Ba₅Ta₄O₁₅ is a wide-gap material with a band gap of about 3.9 eV. TaFeSb and BaTa₂V₂O₁₁ have band gaps of 0.53 and 2.36 eV, respectively. Tantalum trisulfide (TaS₃) is a narrow-gap material with a band gap of around 0.14 eV. PbTaSe₂ is a metallic conductor, and has no band gap. For KTaN₂, $E_g$ = 2.5 eV. BTa₂ is a metal ($E_g$ = 0 eV). AgNb0.35Ta0.65O3's band gap is 3.0 eV. TaAl has no band gap: it is a metal. (TaSe₄)₂I possesses a band gap of about 0.26 eV.